{"formula": "Mg2SiO4 (Imma): Fraction of the octahedral M2 sites (Wyckoff 4e) occupied by Fe in wadsleyite with 8% of all Mg replaced by Fe; Fe avoids M2, since M1 holds 0.083 and M3 0.099", "source": "lab-measured", "value [Fe atoms per M2 site]": 0.039}